Lithium indate (LiInO2) is a wide-gap material whose band gap is around 4.0 eV.

Li5AlSe4 is a wide-gap material. Its band gap is 3.65 eV.

Lithium zinc phosphide (LiZnP) is a semiconductor whose band gap is 2.04 eV.

$E_g$(Li2Ga2GeS6) = 3.51 eV.

$E_g$(Li3Sb (hexagonal)) = 1.0 eV.

Consider lithium tantalate (LiTaO3), which has a band gap of about 4.7 eV.